Some typical values of the band-gap energy are 1.54 eV for Cu2.06Zn1.02Ge0.57Si0.41Se4, 1.6 eV for Pb4SeBr6, 4.1 eV for Pb2Ge(SeO3)4, 0.33 eV for PbS0.5Se0.5, 1.44 eV for CuGaSe0.75Te1.25 and 1.2 eV for WSe2.